Measured properties

FeSe (Cmme): Slope of the tetragonal-to-orthorhombic (nematic) transition temperature of FeSe with symmetric biaxial strain in the (001) plane, tensile positive, c axis free: tension raises the transition by about 22 K per 1%. Taken from the in-plane symmetric part (0.34 of the applied strain) of a strain of up to about 0.15% applied at 45 degrees to the Fe-Fe bonds | measured | value 2200 K per unit strain